Band gap
- Sr2TiO4: 3.52 eV
- Bi6Fe2Ti3O18: 2.5 eV
- Sr3V2O8: 3.75 eV
- Mn2V2O7: 1.75 eV
- Nd2SO2: 4.28 eV
- InSbMoO6: 2.9 eV
- Sr2GaO3CuS: 2.43 eV
- TiOF2: 2.97 eV
- Ti0.95Zr0.05O2: 2.81 eV
- KClO4: 6.0 eV